PrV2Al20 is a metallic conductor, and has no band gap. Praseodymium sesquioxide has a band gap of 3.8 eV. PrFe4P12 is a metal ($E_g$ = 0 eV). PrPt3Si has no band gap: it is a metal. Praseodymium disilicide (PrSi2) has a band gap of 0 eV. It is a metal. The valence and conduction bands of Pr2TeO6 are separated by approximately 3.7 eV. PrAu2Si2 is a metal, with no band gap. Polonium (Po) has no band gap: it is a metal. Ta2PdSe6 is a metal, with no band gap. The band gap in palladium monoselenide (PdSe) amounts to around 0.2 eV.